NbN0.8
Band gap: 0 eV

Ni3ZnN
Band gap: 0 eV

NbN
Band gap: 0 eV

TaON (P21/c)
Band gap: 2.4 eV

Mn3As2H26S8N10
Band gap: 2.46 eV

CaSnN2
Band gap: 2.3 eV